The bandgap is 3.8 eV in Tb2O3, against 2.0 eV in TbO2.